K2Fe4O7 has a 1.44 eV bandgap. The bandgap of FeC2(SN)2 is 3.2 eV.